With a band gap of 2.26 eV, MgY₆Si₂S₁₄ is a semiconductor. How wide is the band gap in Mg2Ge0.6Si0.4? It's approximately 0.75 eV. Platinum silicide is a metallic conductor, and has no band gap. The valence and conduction bands of copper zinc silicon selenide are separated by 2.2 eV.